InI₃ (P21/c)
Band gap: 2.71 eV

C₂₄H₅₆BiI₉N₄
Band gap: 1.58 eV